Bandgap
- LiInTe2: 1.5 eV
- LiVO3: 3.1 eV